The band gap in RuS2 amounts to 1.3 eV. What is the band gap of RuBe2? It has none, as it is a metal. The accepted value for the band gap of RuGa2 is about 0.42 eV. For Ru2Y, the band gap is zero. For RuS1.92, Eg = 1.29 eV. RuO2 is a metal (Eg = 0 eV). RuS1.95 has a 1.36 eV band gap. For Ru2Zr, the band gap is zero. Ru2Si3 (orthorhombic)'s band gap is 1.08 eV. It takes 0.11 eV to lift an electron across the band gap of Li2RuO3.